Sr2ScO3CuS is characterized by a band gap of approximately 3.17 eV. E_g(PbSnS3) = 1.05 eV. The conduction band of silver sulfate lies around 3.86 eV above its valence band. How wide is the band gap in MnSb2S4? It's 1.0 eV. For gadolinium sesquisulfide, E_g = 2.55 eV. For CeTmS3, E_g = 1.3 eV. The conduction band of MgY2S4 lies 2.38 eV above its valence band. Nickel(II) sulfide (NiS) is a narrow-gap material. Its band gap is around 0.15 eV. PbTe0.55Se0.35S0.1 possesses a band gap of 0.32 eV. Thorium monosulfide (ThS) is a metal, with no band gap.